Reported measurements

Experiments find that Er5Si4 (P21/c) has a unit cell of 22.1 Å³ per atom. Experiment gives HgAl2Se4 (Fd-3m) a unit cell of a = 10.78 Å.